Ti2Te2P has a band gap of 0 eV. It is a metal. TiRh3 is a metal, with no band gap.